Consider strontium titanium trioxide, which has a band gap of 3.2 eV.

Zn₃V₂TeO₁₀ is characterized by a band gap of 2.96 eV.

What is the band gap of Pb₂V₃Se₅O₁₈? It is about 3.14 eV.

How wide is the band gap in AgCNO? It's around 4.0 eV.

Y₃Si₅N₉O has a band gap of about 4.0 eV.

Pb₃Nb₂O₈ is a semiconductor whose band gap is approximately 2.72 eV.

How wide is the band gap in Ba₃(VO₄)₂? It's about 3.8 eV.

The conduction band of Ba₂ZnTeO₆ lies 3.52 eV above its valence band.

The valence and conduction bands of Bi₂O₂(OH)(NO₃) are separated by around 3.24 eV.

Sr₂ScO₃F is an insulator. Its band gap is 5.38 eV.